Table 7. Band gap of some solids
Material	E_g (eV)
LaZnAsO	1.5
LaCoAsO	0